Reported measurements

Ba3.5Fe(CN)3 (P63, 100 K) | measured | unit cell a = 15.588 Å, c = 5.723 Å
YZn (Pm-3m) | measured | unit cell a = 3.577 Å
TiFeCo0.25Sb (F-43m, Heusler phase with partly filled 4d site, 300 K) | measured | unit cell a = 5.934 Å
YVO4 (I41/amd, powder) | measured | unit cell a = 7.116 Å, c = 6.287 Å